The energy gap in Bi2Te1.6S1.4 amounts to about 0.2 eV. CsBa₂SnS₄Cl is a semiconductor whose energy gap is around 2.6 eV. Going from Pb₉Sb₂₂S₄₂ to Ba₈Sn₄S₁₅, the energy gap rises from 1.48 eV to 2.31 eV.